BaIn2O4 possesses a gap of 2.8 eV. The accepted value for the gap of Ba3Ge2O4Te3 is 2.08 eV.